AlFe has no forbidden gap: it is a metal. For AlPtU, the forbidden gap is zero. (Al0.17Ga0.83)2O3 has a forbidden gap of 4.98 eV. Ho₂Al₃Si₂ is a metallic conductor, and has no forbidden gap. How wide is the forbidden gap in AgAlGeSe₄? It's 2.02 eV. Niobium trialuminide (Al₃Nb) is a metallic conductor, and has no forbidden gap.